For CsPbBr0.9Cl2.1, the band gap is about 2.72 eV.

Take the band gap of vanadium(III) oxide chloride to be 2.0 eV.

Take the band gap of cesium antimony chloride to be about 3.0 eV.

Al2Ag2Bi2S3Cl8 and Ce3Cl(SiS4)2 have band gaps of 2.2 and 2.77 eV, respectively.

With a band gap of 1.58 eV, Re6Se8Cl2 is a semiconductor.